Forbidden gap
- titanium diberyllide (TiBe2): 0 eV
- beryllium monoxide (BeO): 10.6 eV
- ThBe13: 0 eV
- CrBe12: 0 eV
- NbBe2: 0 eV
- Be5Ir: 0 eV
- RhBe2: 0 eV
- beryllium aluminium oxide (BeAl2O4): 9.0 eV
- BiOBr0.625I0.375: 1.84 eV
- Bi4Br3IO4: 2.02 eV